Ag5Pb2O6 is metallic, so its band gap is 0 eV.

AgLu is a metallic conductor, and has no band gap.

Silver thiophosphate (Ag3PS4) has a band gap of 2.43 eV.

E_g(AgTlS2) = 1.1 eV.

E_g(AgIn5Te8 (alloy)) = 0.99 eV.

Ag2PbGeS4 has a band gap of 1.68 eV.